Laboratory data

Gd12InNi6 (Im-3) | experimental | unit cell a = 9.743 Å
MnCo0.6Fe0.4Si (Pnma, 295 K) | experimental | unit cell a = 5.801 Å, b = 3.707 Å, c = 6.926 Å
Sc7CBr12 (R3) | experimental | unit cell a = 13.628 Å, c = 9.203 Å
UTe4Br5 (P-1) | experimental | unit cell 35.16 Å³ per atom